Laboratory data

[lab-measured] SnS (Pnma, 295 K): Pressure coefficient dE/dP of the lowest indirect gap of SnS (1.049 eV) for light polarized along the authors' in-plane b axis, under pressure up to 40 kbar rather than biaxial strain; negative means compression narrows the gap: value = -6 meV/kbar
[lab-measured] CdSe (F-43m, nanostructure): Pressure slope dE/dP of the absorption onset (quantum-confined gap, 2.2 eV at ambient pressure) in 4.5 nm zinc-blende CdSe nanocrystals, under hydrostatic pressure up to 50 kbar, ±0.2 meV/kbar; positive means the gap widens on compression: value = 4.5 meV/kbar
[lab-measured] CsI (Pm-3m, 9 K): Hydrostatic pressure coefficient dE/dP (not biaxial strain) of exciton D of CsI (6.008 eV, the upper of the doublet from the iodine 5p valence band to the Cs 5d-like conduction band) at 9 K, 0-7 kbar; the uncoupled slope from a three-level anticrossing fit to the measured energies; negative means the energy falls under compression: value = -11.1 meV/kbar
[lab-measured] AlSb (F-43m): Hydrostatic pressure coefficient of the 1s to 2p± transition energy of the Te donor in AlSb at liquid-helium temperature, taken also as that of its ionisation energy (66.7 meV at ambient pressure); negative means the donor gets shallower under compression: value = -0.13 meV/kbar
[lab-measured] HfS2 (P-3m1, 295 K): Linear pressure coefficient dE/dP of the optical absorption edge of bulk 1T-HfS2 at room temperature under hydrostatic pressure (negative = edge moves to lower energy); the authors assign the edge to the direct transition at Gamma, not the indirect gap: value = -5.13 meV/kbar
[lab-measured] AlSb (F-43m): Hydrostatic pressure derivative, at 60 kbar, of the binding energy of the Se donor in AlSb at liquid-helium temperature; negative means the donor gets shallower under compression: value = -0.2 meV/kbar
[lab-measured] ZnS (F-43m): Hydrostatic pressure coefficient dEg/dP of the direct (Gamma to Gamma) band gap of zinc-blende ZnS; positive means the gap widens under pressure: value = 6.4 meV/kbar
[lab-measured] ZnSe (F-43m, film): Linear hydrostatic pressure coefficient dE/dP of the free-exciton line (direct band gap) of epitaxial ZnSe (positive: the gap widens under compression): value = 6.6 meV/kbar
[lab-measured] CdTe (F-43m, film, zincblende, biaxially strained, 80 K): light-hole transition, linear fit: value = 7.94 meV/kbar
[lab-measured] GaN (P63mc, film): linear pressure coefficient of the gap, earlier experiment: value = 4.3 meV/kbar
[lab-measured] Bi2S3 (Pnma, 290 K): Hydrostatic pressure coefficient dE/dP of the second direct optical transition E2 of Bi2S3 (about 1.39 eV at 4.46 kbar, above the band gap; assigned to third valence band to conduction band at Gamma), from about 3 to 18 kbar at 290 K; negative means the energy falls under compression: value = -7.1 meV/kbar
[lab-measured] Al (Fm-3m, 300 K): Initial shift of aluminium's 1.5 eV parallel-band (interband) optical absorption peak with pressure at 300 K (compression in all directions, not biaxial strain); positive means the peak moves to higher photon energy as pressure rises: value = 4.35 meV/kbar
[lab-measured] SnS (Pnma, 295 K): Pressure coefficient dE/dP of the direct gap of SnS (1.296 eV) for light polarized along the authors' in-plane b axis, under pressure up to 40 kbar rather than biaxial strain; negative means compression narrows the gap: value = -7.3 meV/kbar
[lab-measured] SnS (Pnma, 295 K): Hydrostatic pressure coefficient dEg/dP of the indirect band gap seen with light polarised along the source's in-layer a axis (1.076 eV at zero pressure), 295 K, up to 40 kbar; negative means the gap narrows under compression: value = -5.6 meV/kbar